The valence and conduction bands of CaLa₂S₄ are separated by 2.7 eV.

Ca₃Al₂Ge₃O₁₂ is known to have a gap of about 6.0 eV.

Consider Pb0.4Ca0.3Sr0.3MoO4, which has a gap of 3.4 eV.

The gap of CaF₂ is 12.0 eV.

The gap in CaCl₂ amounts to approximately 10.5 eV.

The valence and conduction bands of Ca₅Bi₂(NH)₂ are separated by 0.94 eV.